Another example is Fe1.4Ga0.6O3, with a forbidden gap of about 2.46 eV.

The forbidden gap of Lu0.5Ho0.5VO4 (3.68 eV) is narrower than that of NaMnPO4 (5.18 eV).

CaTiO3 possesses a forbidden gap of about 3.5 eV.

Another example is Sr3Sc2Cu2S2O5, with a forbidden gap of around 3.14 eV.

CeClO is characterized by a forbidden gap of 3.05 eV.